The valence and conduction bands of Cd0.9716Zn0.0284Te are separated by 1.53 eV.

Be0.6Zn0.4O is an insulator. Its bandgap is 5.01 eV.

Zinc germanium phosphide (ZnGeP2) exhibits a bandgap of approximately 2.2 eV.

Going from zinc tin arsenide to Cu1.95Zn1.1Sn0.96Se4, the bandgap rises from 0.7 eV to 1.01 eV.

For trizinc diarsenide (Zn3As2), the bandgap is around 0.93 eV.

The conduction band of K2ZnSe2 lies about 3.4 eV above its valence band.

For Zn3Ta2O8, the bandgap is 4.5 eV.

The conduction band of Zn0.51Ga0.49N0.49O0.51 lies 2.65 eV above its valence band.

Cu2ZnGeS4 (orthorhombic) ($E_g$ = 2.1 eV) is a semiconductor.